It takes around 1.38 eV to lift an electron across the bandgap of Cs₂TiI₂Br₄.

CrBr₃ possesses a bandgap of 1.48 eV.

SnBr₂ has a bandgap of 3.4 eV.

The valence and conduction bands of Cs₂TiBr₂I₄ are separated by 1.04 eV.